Take the forbidden gap of CaSe to be 3.85 eV. For Pb0.88Ge0.12Se, the forbidden gap is 0.28 eV. What is the forbidden gap of CuAuSe₄? It is 0.52 eV. The forbidden gap of PbSeO₄ is 4.3 eV. Ba(CuSe)₂'s forbidden gap is around 1.63 eV. Going from PbSe0.5Te0.5 to Ba₃In₂Cu₂Se₂O₅, the forbidden gap rises from 0.3 eV to 1.32 eV. LaSeF (P4/nmm) is a semiconductor with a forbidden gap of 2.2 eV. The conduction band of Ag₂SeO₃ lies 3.72 eV above its valence band. How wide is the forbidden gap in TlGaSn₂Se₆? It's 1.86 eV.